formula	exciton binding (measured) [eV]
CdS (P63mc, for the A exciton, by exciton reflectance, on a single crystal)	0.027
AgGaS2 (I-42d, roughly)	0.026
InP (F-43m, at 1.3 K, by photoluminescence, on an epitaxial film)	0.0053